Values from experiment

Researchers measured As2S3 (P21/c, load 0.98 N) and found that its Vickers hardness is 0.216 GPa. When Pt0.705Rh0.295 (Fm-3m) is measured, the Vickers hardness is 0.863 GPa. Researchers measured Gd(Tl3Te2)3 (I4/m, polycrystal, load 0.2 N) and found that its Vickers hardness is 1.1 GPa. Researchers measured ZnSe (F-43m, load 0.5 N, 295 K) and found that its Vickers hardness is 1.1 GPa. When Al3Sc (Pm-3m, polycrystal) is measured, the Vickers hardness is 1.37 GPa. When TaC0.93 (Fm-3m, 99.3% dense, load 98 N) is measured, the Vickers hardness is 14.6 GPa. When Pt0.974Re0.026 (Fm-3m, load 9.81 N) is measured, the Vickers hardness is 1.04 GPa. When Pt4.956Rh1.044 (Fm-3m) is measured, the Vickers hardness is 0.775 GPa. Researchers measured NiAs (P63/mmc, load 0.98 N) and found that its Vickers hardness is 3.56 GPa. When Mo (Im-3m, polycrystal, load 98 N) is measured, the Vickers hardness is 1.7 GPa. When Y2O3 (Ia-3, polycrystal) is measured, the Vickers hardness is 10 GPa. Researchers measured NbC (Fm-3m) and found that its Vickers hardness is 19.6 GPa. When Rh12.99Pd1.36Pt0.79Ni0.73Cu0.64Fe0.56Ru0.09Ir0.06Os0.04S14.76 (Pm-3m, load 0.098 N) is measured, the Vickers hardness is 7.16 GPa. When NiS2 (Pa-3, load 0.98 N) is measured, the Vickers hardness is 8.21 GPa. Researchers measured WB (I41/amd, (001) face) and found that its Vickers hardness is 25.3 GPa. Researchers measured B1.1Rh (P63/mmc, load 9.81 N) and found that its Vickers hardness is 7 GPa.